Laboratory data

Experiment gives NbSi2 (P6222) a superconducting temperature of 0.13 K. Experiments find that HoMo6S8 (R-3, with superconductivity lost again below 0.61 K) has a superconducting temperature of 1.82 K. Experiment gives Nb3Ge (Pm-3n) a superconducting temperature of 23.2 K. Experiment gives Th7Fe3 (P63mc, by heat capacity, on a polycrystal) a superconducting temperature of 1.98 K. Experiment gives TaReSi (Ima2, by magnetic susceptibility, on a polycrystal) a superconducting temperature of 5.5 K. Experiments find that BaIr2P2 (I4/mmm, by resistivity and magnetisation, on a polycrystal) has a superconducting temperature of 2.1 K. Experiment gives La (Fm-3m, roughly) a superconducting temperature of 6 K. Experiments find that SrPd2Ge2 (I4/mmm) has a superconducting temperature of 3.04 K. Experiments find that TmRh4B4 (P42/nmc) has a superconducting temperature of 9.86 K. Experiment gives YbAlB4 (Cmmm) a superconducting temperature of 0.08 K. Experiment gives LaSn3 (Pm-3m, roughly) a superconducting temperature of 6.4 K. Experiment gives La2Ni2In (P4/mbm, on a single crystal) a superconducting temperature of 0.89 K.